Cr₃Rh is a metal, with no forbidden gap.

It takes approximately 2.0 eV to lift an electron across the forbidden gap of CrPS₄ (C2).

CrSi₂ has a forbidden gap of about 0.35 eV.

The accepted value for the forbidden gap of CuCrO₂ is approximately 3.2 eV.

It takes about 0.7 eV to lift an electron across the forbidden gap of CrSbSe₃.

The forbidden gap in AgCrO₂ amounts to 1.68 eV.